| Material | Bandgap (eV) |
|---|---|
| CsSnIBr2 | 1.65 |
| cesium tribromocuprate(II) | 1.8 |
| CsHgYSe3 | 2.54 |
| K2CsSb | 1.0 |